Laboratory data

Experiment gives Ca3Al2Si3O12 (Ia-3d, 348 K) a unit cell of a = 11.85 Å, 10.4 Å³ per atom.
Experiments find that C8H7BrO2Ru (P-1, 298 K) has a unit cell of 12.7 Å³ per atom.
Experiments find that Ca2Gd0.99Eu0.01SbO6 (P21/c) has a unit cell of a = 5.59 Å, b = 5.85 Å.
Experiment gives NiHg (P4/mmm) a unit cell of a = 2.98 Å, c = 3.14 Å, 14.0 Å³ per atom.
Experiment gives NaCrO2 (R-3m) a unit cell of a = 2.98 Å, c = 15.97 Å.
Experiments find that BaF2 (Fm-3m, doped, cubic fluorite) has a unit cell of a = 6.21 Å.
Experiments find that RbI (Fm-3m) has a unit cell of a = 7.33 Å, 49.2 Å³ per atom.
Experiments find that Ni2BiBP2O10 (P21/m, 293 K) has a unit cell of 10.8 Å³ per atom.
Experiment gives InTeClO3 (P21/c, 293 K) a unit cell of 16.5 Å³ per atom.
Experiments find that AlH16SNO15 (P-1, 296 K) has a unit cell of 8.8 Å³ per atom.
Experiments find that CdTe0.3S0.7 (F-43m) has a unit cell of a = 6.04 Å.
Experiments find that C5HClOS (P21/c, 100 K) has a unit cell of 14.6 Å³ per atom.